Researchers measured Cs2Mo2O7 (P21/c, powder, alpha, monoclinic, 298.15 K) and found that its formation enthalpy is -2302 kJ/mol. Researchers measured Na2Ti3O7 (P21/m, 298 K) and found that its formation enthalpy is -3482 kJ/mol. Researchers measured Eu2Sn2O7 (Fd-3m) and found that its formation enthalpy is -2889 kJ/mol. When HgS (P3121, 298 K) is measured, the formation enthalpy is -58 kJ/mol. Researchers measured PI3 (P63) and found that its formation enthalpy is -59.32 kJ/mol. When NpBr4 (C2/m, 298.15 K) is measured, the formation enthalpy is -773.3 kJ/mol. Researchers measured La2.667S4 (I-43d) and found that its formation enthalpy is -1613 kJ/mol. When Zr5Pb3 (P63/mcm) is measured, the formation enthalpy is -404.8 kJ/mol. Researchers measured MoSi2 (I4/mmm, 298 K) and found that its formation enthalpy is -132 kJ/mol. When MnO (Fm-3m, 298 K) is measured, the formation enthalpy is -384.8 kJ/mol. Researchers measured Fe3O4 (Fd-3m, powder, spinel (magnetite), 298.15 K) and found that its formation enthalpy is -1115 kJ/mol. Researchers measured FeS (P-62c, give or take 0.021, from the enthalpy of drop solution) and found that its formation enthalpy is -101 kJ/mol. When AlCo (Pm-3m) is measured, the formation enthalpy is -110 kJ/mol. When Ba2Si3O8 (P21/c, 298 K) is measured, the formation enthalpy is -4194 kJ/mol. Researchers measured AlI3 (P21/c, at 298 K) and found that its formation enthalpy is -303 kJ/mol. Researchers measured TiCu4 (Pnma) and found that its formation enthalpy is -27.65 kJ/mol. When NaSe (P63/mmc) is measured, the formation enthalpy is -193.9 kJ/mol. Researchers measured RbH (Fm-3m, powder) and found that its formation enthalpy is -52.3 kJ/mol. When YI3 (R-3, 298 K) is measured, the formation enthalpy is -615.2 kJ/mol. Researchers measured Pu3Ga (Pm-3m) and found that its formation enthalpy is -158.2 kJ/mol. Researchers measured FeAsO4 (P21/c, 298.15 K) and found that its formation enthalpy is -899 kJ/mol. Researchers measured In0.3Pb0.7 (Fm-3m, 315 K) and found that its formation enthalpy is 1.046 kJ/mol. When SrBr2 (P4/n) is measured, the formation enthalpy is -718.1 kJ/mol. When MgB4 (Pnma) is measured, the formation enthalpy is -73.67 kJ/mol.